Values from experiment

formula, source, value [cm-1]
"CdCu2GeSe4 (I-42m, powder): Position of the lower of two extra Raman peaks that appear in tetragonal Cu2CdGeSe4 when a nominal 5% of the Se is replaced by S", lab-measured, 223